For Cd0.9432Zn0.0568Te, Eg = 1.55 eV. The band gap is 3.27 eV in CdHgC4(SN)4, against 2.2 eV in cadmium silicon diphosphide. Zn0.83Cd0.17Se has a wider band gap (2.49 eV) than Cu2CdSiS4 (2.45 eV). Cadmium pyrotantalate (Cd2Ta2O7) exhibits a band gap of around 3.35 eV.